The band gap of EuCu₂SiS₄ is 2.36 eV.

EuO possesses a band gap of 1.12 eV.

Eu₂Ga₃Ir is metallic, so its band gap is 0 eV.

Eu has no band gap: it is a metal.

RbEuAsS₃ has a band gap of about 2.0 eV.

The band gap of MgEr₂S₄ is about 2.38 eV.

CeErS₃ is known to have a band gap of 1.3 eV.

The band gap of ErNi0.96Sb is approximately 0.1 eV.

The band gap of Er is 0 eV, as it is metallic.

EuErCuSe₃ is a semiconductor with a band gap of about 1.79 eV.